The valence and conduction bands of Eu2ZnGe2S6O are separated by approximately 2.35 eV.

The band gap in BaCdGeS4 amounts to 2.58 eV.